AgZnPS4 is a semiconductor whose band gap is 2.76 eV. Cs2AgTlCl6 exhibits a band gap of around 1.96 eV. Ce(AgGe)2 is metallic, so its band gap is 0 eV. The conduction band of AgGaSnSe4 lies around 1.7 eV above its valence band.